| formula | value [kbar], lab-measured |
|---|---|
| BaSe (Fm-3m, powder): Pressure at which rock-salt (B1) BaSe transforms to the CsCl (B2) structure on compression (uncertainty 2 kbar) | 60 |
| Sc (P63/mmc): Approximate pressure at which hcp Sc transforms to Sc-II on compression, marked by a fourfold rise of the electrical resistance | 170 |
| GaSb (F-43m): Hydrostatic pressure (+/- 2.6 kbar) at which Te dopants in GaSb transform from shallow donors into deep DX centres; the shallow donor is the stable form below it | 27.8 |
| HgI (I4/mmm, 295 K): Hydrostatic pressure at which tetragonal I4/mmm Hg2I2 turns into its orthorhombic ferroelastic phase (D2h^17, Cmcm) on compression at room temperature, a weakly first-order transition | 9 |
| Fe2P (P-62m): Hydrostatic pressure above which an antiferromagnetic phase appears (below 170 K) in Fe2P, which is ferromagnetic at ambient pressure | 5 |
| NaOH (Cmcm, powder): Hydrostatic pressure (compression, not biaxial strain) at which orthorhombic NaOH transforms to its high-pressure phase at room temperature on increasing pressure, with an abrupt volume contraction of about 7% | 10 |
| CeRh2Si2 (I4/mmm, body-centred tetragonal): suppression of AF2 phase (AF2 to AF1), Pc' | 5 |
| NaCl (Fm-3m, 295 K): Approximate pressure at which NaCl transforms reversibly from the rock-salt (B1) to the CsCl (B2) structure at room temperature | 300 |
| TlI (Pm-3m, polycrystal, 300 K): Pressure at which orthorhombic (Cmcm) TlI transforms to the CsCl type at 300 K; Cmcm is the stable form below this pressure and the CsCl type above it | 4.8 |
| FeSe (Cmme): onset of pressure-induced antiferromagnetic order from paramagnetic phase | 8 |
| CaCo2P2 (I4/mmm, powder, ThCr2Si2-type collapsed tetragonal): full suppression of long-range antiferromagnetic order, apparently first order (pc2) | 9.8 |
| RbBr (Fm-3m): Pressure at which RbBr transforms from the NaCl-type to the CsCl-type structure on compression | 4.51 |
| CrAs (Pnma, orthorhombic Pnma): complete suppression of helimagnetic order | 7 |
| CdS (Fm-3m): Approximate pressure at which rock-salt CdS transforms, on compression at room temperature, to a distorted polymorph indexed as the low-temperature KCN type (the change starts near 500 kbar) | 560 |
| C2HgN2S2 (C2/m): Approximate pressure at which Hg(SCN)2 undergoes a first-order transition on increasing pressure, from the ambient monoclinic phase I to phase II, whose Raman spectra are consistent with the polymeric Cd(SCN)2 structure | 35 |
| GeS (Pnma, orthorhombic Pnma to monoclinic P21/m): structural transition from Pnma to P21/m | 90 |
| Cs3C60 (Pm-3n, powder, A15 cubic): first-order antiferromagnetic insulator to superconductor (Mott) transition | 6.5 |
| SmS (Fm-3m, golden SmS (cubic, rock salt type), 0 K): paramagnetic golden phase to antiferromagnetic phase, first-order line extrapolated to zero temperature (Pc2) | 18.1 |
| NaNO3 (R-3c, 295 K): Pressure at which NaNO3 passes continuously from the paraelectric calcite structure (R-3c) to a ferroelectric R3c phase at room temperature | 45 |
| CaFe2As2 (Fmmm, powder, collapsed tetragonal, 50 K): transition to collapsed tetragonal phase at 50 K | 3.5 |
| V2O3 (C2/c, monoclinic antiferromagnetic insulator to corundum metal): pressure suppressing the antiferromagnetic insulating state in favour of the paramagnetic metal | 20 |
| BaTe (Fm-3m): Pressure at which rocksalt BaTe transforms to the CsCl structure (first-order transition) | 48 |
| KCl (Fm-3m, powder): Pressure of the rocksalt to CsCl-type transition of KCl: intercept of the nearly temperature-independent line P = 19.22 - 0.00025 T fitted to measurements from 500 to 900 C (CsCl type is stable above this pressure) | 19.22 |
| Cs3C60 (Fm-3m, powder, face-centred cubic, merohedrally disordered): first-order magnetic insulator to superconductor (Mott) transition | 3.5 |